Measured properties

Ti0.891Zr0.109C (Fm-3m, rock salt) by measurement -> unit cell a = 4.371 Å
RhS2 (Pa-3) by measurement -> unit cell a = 5.57 Å, 14.40 Å³ per atom
ScBO3 (R-3c) by measurement -> unit cell a = 4.759 Å, c = 15.321 Å
YCu5 (P6/mmm) by measurement -> unit cell a = 4.984 Å, c = 4.117 Å, 14.76 Å³ per atom
Mn2In2O7 (Fd-3m) by measurement -> unit cell a = 9.708 Å
Li2B3PO8 (P-1, 293 K) by measurement -> unit cell 10.69 Å³ per atom
C4H4BrF (P21/c, 295 K) by measurement -> unit cell 11.61 Å³ per atom
V4O7 (P-1) by measurement -> unit cell 10.04 Å³ per atom
KAl(MoO4)2 (P-3m1) by measurement -> unit cell a = 5.545 Å, c = 7.07 Å
TmSb2O4Cl (P4212) by measurement -> unit cell a = 7.69 Å
FeH7SO8 (P-1, 100 K) by measurement -> unit cell 9.86 Å³ per atom
Ba2ZnCu2(SeO)2 (I4/mmm, powder, 295 K) by measurement -> unit cell a = 4.209 Å, c = 19.034 Å
Na2BaCo(VO4)2 (P-3m1, 298 K) by measurement -> unit cell a = 5.544 Å, c = 7.067 Å
TbInAu2 (Fm-3m) by measurement -> unit cell a = 6.913 Å
Mn3Cu0.5Sn0.5N0.86 (Pm-3m, 295 K) by measurement -> unit cell a = 3.966 Å
Li4.37Ga0.89Sn0.24Se4 (P-3m1, doped, trigonal layered, 296 K) by measurement -> unit cell a = 8.363 Å, c = 6.553 Å